Sodium iridate is characterized by a bandgap of approximately 0.42 eV. C₁₈H₄₂Bi₂I₉N₃ has a bandgap of 2.02 eV. Sr3.00N0.92O0.060Sb1.00 has a bandgap of 1.15 eV. How wide is the bandgap in manganese(II) carbodiimide (MnCN₂)? It's approximately 3.4 eV. MnZn(GeN₂)₂ is known to have a bandgap of 2.6 eV. What is the bandgap of Mn₃AlN? It has none, as it is a metal. V₃AsN is a metal, with no bandgap. Trinickel nitride (Ni₃N) has no bandgap: it is a metal. Another example is Sr₃SbN, with a bandgap of approximately 1.15 eV. The conduction band of hafnium nitride chloride lies 3.5 eV above its valence band.